Take the band gap of AgIn₅Te₈ (alloy) to be approximately 0.99 eV. For Mo₆Te₈, the band gap is zero. Another example is neodymium ditelluride, with a band gap of approximately 0.48 eV. What is the band gap of Tl₂TeBr₆? It is about 2.06 eV. CdGa₄Sb₄Te is a semiconductor with a band gap of 0.8 eV. How wide is the band gap in Tl₂GeTe₅? It's 0.17 eV. SnSe0.7Te0.3 is a semiconductor whose band gap is approximately 0.64 eV. Pd1.25Te2 is a metallic conductor, and has no band gap. What is the band gap of zinc gallium telluride? It is 1.35 eV. Pb0.85Sn0.15Te is a narrow-gap material. Its band gap is 0.11 eV.